The bandgap in calcium thioaluminate amounts to around 4.63 eV.

CaRbFe4As4 is a metal (Eg = 0 eV).

The accepted value for the bandgap of CaAs3 is 0.17 eV.

The bandgap of CaBi3 is 0 eV, as it is metallic.

CaAlSi has a bandgap of 0 eV. It is a metal.

For calcium gallium sulfide, Eg = 4.2 eV.

For Ca4Bi6O13, the bandgap is 2.82 eV.

What is the bandgap of calcium gadolinium aluminate (CaGdAlO4)? It is 4.5 eV.

Dicalcium cuprate (Ca2CuO3) is characterized by a bandgap of around 1.7 eV.

Thorium monocarbide (ThC) is a metal (Eg = 0 eV).